Reported measurements

| compound | value [1/GPa], measured |
|---|---|
| FeSb2 (Pnnm, powder, along c): Linear compressibility of the c axis (Pnnm, c = 3.20 A) under hydrostatic pressure (not biaxial strain), -(1/c)(dc/dP) at zero pressure from data up to 7.14 GPa; positive means the axis shortens on compression | 0.00655 |
| InN (P63mc): Relative slope of the electron effective mass with hydrostatic pressure, d ln m*/dP, at 2.4e18 electrons per cm3 (positive: heavier on compression) | 0.034 |
| Ti2InC (P63/mmc, powder, 295 K): Linear pressure coefficient of the relative lattice constant c/c0 (negative: c shrinks under compression), from the fit c/c0 = 1 + beta*P + gamma*P^2 with gamma = +1.8e-5 per GPa^2, quasi-hydrostatic pressure up to 53 GPa | -0.0025 |
| MgTi2O5 (Cmcm): Linear compressibility -(1/d)(dd/dP) of the mean M2-O bond (Ti-rich octahedron) under hydrostatic pressure up to 7.51 GPa; positive means the bond shortens | 0.00148 |
| Cs(OsO3)2 (Fd-3m, polycrystal): Initial pressure slope of the superconducting transition temperature of CsOs2O6 relative to its ambient value of 3.3 K, d[Tc(P)/Tc(0)]/dP, measured up to 1.2 GPa (positive means Tc rises with pressure) | 0.2 |